Band gap
- C4H8N2O3: 4.95 eV
- Y4AlSiNO8: 4.56 eV
- trimagnesium dinitride (Mg3N2): 2.8 eV
- copper thiocyanate: 3.5 eV
- C16H22Cl6F2N2Sn: 4.24 eV
- Ba3N: 0 eV